Be22Tc is a metallic conductor, and has no band gap. ScTc2 has no band gap: it is a metal. Tc has no band gap: it is a metal. ThTc2 has no band gap: it is a metal. Cu3TbS3 exhibits a band gap of approximately 1.62 eV. The valence and conduction bands of Tb4O4Se3 are separated by 1.38 eV.